Reported measurements

RbHgSbSe3 (P21/c) by measurement -> unit cell 30.8 Å³ per atom
Fe12N5 (P-31m) by measurement -> unit cell a = 9.21 Å, c = 4.34 Å, 9.4 Å³ per atom